{"formula": "GaN0.97Sb0.03 (P63mc, film, optical absorption edge)", "source": "experimental", "band gap [eV]": 2.3}
{"formula": "CuB2O4 (I-42d, tetragonal, optical absorption)", "source": "experimental", "band gap [eV]": 4.0}
{"formula": "Li2ZnSnSe4 (Pc, powder, diffuse reflectance)", "source": "experimental", "band gap [eV]": 2.0}
{"formula": "Zn0.33Cd0.67Se (P63mc, free-exciton photoluminescence at room temperature)", "source": "experimental", "band gap [eV]": 1.99}
{"formula": "HfS3 (P21/m)", "source": "experimental", "band gap [eV]": 1.95}
{"formula": "Bi4Ti3O12 (Aea2, nanostructure, orthorhombic layered Aurivillius, UV-vis diffuse reflectance)", "source": "experimental", "band gap [eV]": 3.29}
{"formula": "BaCeCuS3 (Pnma, powder, orthorhombic Eu2CuS3 type, UV-vis absorption, 300 K)", "source": "experimental", "band gap [eV]": 1.8}
{"formula": "YbVO4 (I41/amd, optical absorption)", "source": "experimental", "band gap [eV]": 3.79}
{"formula": "Ba2FeSbS5 (Pnma, powder, orthorhombic Pnma, UV-vis-NIR absorption)", "source": "experimental", "band gap [eV]": 0.95}
{"formula": "Mg0.32Zn0.68O (P63mc, spectroscopic ellipsometry)", "source": "experimental", "band gap [eV]": 3.69}
{"formula": "Cs2AgSbBr6 (Fm-3m, film, photothermal deflection spectroscopy)", "source": "experimental", "band gap [eV]": 2.18}
{"formula": "GeS0.46Se0.54 (Pnma, room-temperature cathodoluminescence)", "source": "experimental", "band gap [eV]": 1.36}
{"formula": "Ti0.98Bi0.02O2 (I41/amd, diffuse reflectance edge)", "source": "experimental", "band gap [eV]": 2.67}
{"formula": "Sn0.95Sb0.05O2 (P42/mnm, film, 188 nm, (101) face, XPS valence-band edge)", "source": "experimental", "band gap [eV]": 3.46}
{"formula": "AgBr (Fm-3m, optical absorption, 4.2 K)", "source": "experimental", "band gap [eV]": 2.69}
{"formula": "Ga2O3 (C2/m, film, monoclinic beta, optical absorption)", "source": "experimental", "band gap [eV]": 4.8}
{"formula": "CaSnN2 (R-3m, UV-vis diffuse reflectance)", "source": "experimental", "band gap [eV]": 2.3}
{"formula": "SmTe (Fm-3m)", "source": "experimental", "band gap [eV]": 0.63}
{"formula": "NaBi(WO4)2 (I41/a, optical absorption)", "source": "experimental", "band gap [eV]": 3.47}
{"formula": "GaAs (F-43m, zincblende, modulated photoreflectance, 300 K)", "source": "experimental", "band gap [eV]": 1.42}
{"formula": "Cs3Sb (Fm-3m, film, optical absorption and photoconductivity)", "source": "experimental", "band gap [eV]": 1.6}
{"formula": "CuSe2Cl (P21/c)", "source": "experimental", "band gap [eV]": 1.45}
{"formula": "Ti0.997V0.003O2 (I41/amd, diffuse reflectance)", "source": "experimental", "band gap [eV]": 3.16}
{"formula": "BiAgOS (P4/nmm, powder, tetragonal ZrSiCuAs type, diffuse reflectance UV-Vis)", "source": "experimental", "band gap [eV]": 1.5}